Another example is K₂V₃O₈, with a gap of 0.5 eV.

Take the gap of K₂Pb₃C₃O₉F₂ to be approximately 4.32 eV.

GaFeO₃ exhibits a gap of 2.7 eV.

BiO₂ is known to have a gap of approximately 2.0 eV.